CdTeO3 exhibits an energy gap of about 3.9 eV.

Cd0.9482Zn0.0518Te is a semiconductor with an energy gap of approximately 1.54 eV.

The energy gap of Cd2P3I is around 1.74 eV.

The valence and conduction bands of Li2CdGeS4 are separated by 3.15 eV.

The accepted value for the energy gap of Ag2CdGeS4 is 2.32 eV.

Take the energy gap of Eu(CdSb)2 to be about 0.52 eV.

For CaCd2P2, the energy gap is around 1.58 eV.

The valence and conduction bands of Cd0.95Mn0.05Te are separated by 1.66 eV.

Cd(SbO3)2 is a wide-gap material whose energy gap is 3.48 eV.

Cd0.9766Zn0.0234Te is a semiconductor. Its energy gap is approximately 1.51 eV.